Reported measurements

compound, source, value [Au fraction of the metal sites]
"Sb2Au (Pa-3, powder): Limit of mixing between AuSb2 and PdSb2: the largest Au fraction x at which mixed pyrite-type Pd(1-x)Au(x)Sb2 was obtained as one phase. Samples with x = 0.5 and 0.75 (50% and 25% of the Au replaced by Pd) separated into AuSb2 and Pd0.75Au0.25Sb2", experimental, 0.25